The gap in V2O3 amounts to around 0.6 eV. It takes about 3.43 eV to lift an electron across the gap of LiMgVO4. Ti0.9375V0.0625O2 has a 2.91 eV gap. The accepted value for the gap of CeV2BiO8 is 1.69 eV.